Nb₃Al₂N is a metal ($E_g$ = 0 eV).

How wide is the gap in Cu3NbS3.4Se0.6? It's 2.44 eV.

Another example is K₃Li₂Nb₅O₁₅, with a gap of 3.2 eV.

NbO is a metal, with no gap.

Rb₇NbAs₄ ($E_g$ = 1.8 eV) is a semiconductor.

Consider Lu₃NbO₇, which has a gap of about 3.8 eV.

For Sr₅Nb₄O₁₅, $E_g$ = 4.04 eV.

Take the gap of AgNb0.35Ta0.65O3 to be approximately 3.0 eV.

For CoNb₄Si, the gap is zero.

PbBi₂Nb₂O₉ ($E_g$ = 2.88 eV) is a semiconductor.